The energy gap is 6.2 eV for potassium iodide, 2.29 eV for Rb2SnBr5.5I0.5, 1.3 eV for cesium platinum iodide, 2.08 eV for arsenous iodide, 1.02 eV for cesium titanium iodide (Cs₂TiI₆), 2.14 eV for TlSn₂I₅, 2.33 eV for Pb3.0SBr2.6I1.5, 2.29 eV for Pb2.8SBr1.8I1.9, 2.31 eV for AsI₃(S₈)₃ and 4.33 eV for Cs₃ZnI₅.